CuH3C4IN
Gap: 2.28 eV

C28H20F4N6
Gap: 0.81 eV

Cu6Ge6O24H12
Gap: 3.76 eV

Ba1.764H2.529I
Gap: 3.1 eV

LiH3(SeO3)2
Gap: 4.9 eV

C16H24Cl4CuN2
Gap: 2.53 eV

Ta0.5Hf0.5N0.5O1.5
Gap: 2.27 eV

cesium hexachlorohafnate (Cs2HfCl6)
Gap: 5.6 eV

HfMo2
Gap: 0 eV

hafnium nitride chloride
Gap: 3.5 eV